Experiment gives GaNi3 (Pm-3m) an elastic constant C44 of 107.5 GPa. Experiments find that Ti5Si3 (P63/mcm, hexagonal Ti5Si3, 298 K) has an elastic constant C44 of 93 GPa.